Going from CuTaN2 to La3TaO7, the band gap rises from 1.5 eV to 4.6 eV.